Values from experiment

## HfInAu2 (Fm-3m)
Experimental results
unit cell: a = 6.51 Å, 17.3 Å³ per atom

## MnPtSi (Pnma, powder)
Experimental results
unit cell: a = 6.25 Å, b = 3.82 Å, c = 7.27 Å

## C3H3O2N3 (P21/c, 110 K)
Experimental results
unit cell: 9.9 Å³ per atom

## NaNO3 (R-3c)
Experimental results
unit cell: a = 5.07 Å, c = 16.81 Å, 12.4 Å³ per atom

## NpO2 (Fm-3m)
Experimental results
unit cell: a = 5.43 Å, 13.4 Å³ per atom

## C2N4O (C2/c, 100 K)
Experimental results
unit cell: 12.7 Å³ per atom

## BaV2Cu3H2O10 (C2/m)
Experimental results
unit cell: 11.6 Å³ per atom

## Yb2Mo2O7 (Fd-3m, powder, cubic pyrochlore, 300 K)
Experimental results
unit cell: a = 10.15 Å

## Cu3Sb0.92Ge0.08Se4 (I-42m, 98.2% dense)
Experimental results
unit cell: a = 5.65 Å, c = 11.25 Å

## LuSeFO3 (P-1)
Experimental results
unit cell: a = 6.45 Å, b = 6.84 Å, c = 4.28 Å

## BaSrMgSi2O7 (P-421m, powder)
Experimental results
unit cell: a = 8.11 Å, c = 5.28 Å

## H4C6NClO2 (Pna21, 120 K)
Experimental results
unit cell: a = 8.27 Å, b = 13.18 Å, c = 5.72 Å, 11.1 Å³ per atom

## Al1.984Fe0.054Si0.972O5 (Pnma)
Experimental results
unit cell: c = 7.5 Å

## YbB5.862 (Pm-3m)
Experimental results
unit cell: a = 4.15 Å

## CuHgSBr (Pbam)
Experimental results
unit cell: a = 10.04 Å, b = 18.32 Å, c = 4.13 Å, 23.7 Å³ per atom

## YCo3B2 (P6/mmm)
Experimental results
unit cell: a = 5.05 Å, c = 3.04 Å, 11.2 Å³ per atom